With a forbidden gap of 1.63 eV, BiSI is a semiconductor.

Ag2BaSiS4 (E_g = 2.2 eV) is a semiconductor.

For CuInS2, E_g = 1.53 eV.

The forbidden gap of NiTa3S6 is 0 eV, as it is metallic.

Going from Tl3SbS3 to KBiP2S6, the forbidden gap rises from 1.8 eV to 2.3 eV.

Consider HgEuSnS4, which has a forbidden gap of 2.14 eV.

With a forbidden gap of 1.98 eV, Ag2GeS3 is a semiconductor.

Li2Ga2GeS6 has a 3.51 eV forbidden gap.

What is the forbidden gap of Sr3GeOS4? It is 4.1 eV.